Measured properties

composition, source, unit cell
InGaZn3O6 (R-3m), experimental, "a = 3.287 Å, c = 41.589 Å"